| Material | E_g (eV) |
|---|---|
| Ba4In8Sb16 | 0.1 |
| DyNiSb | 0.13 |
| IrAsSb | 0.4 |
| SrRu4Sb12 | 0 |
| Cu2Sb | 0 |
| K6Sb12O18(SbS3)2 | 2.25 |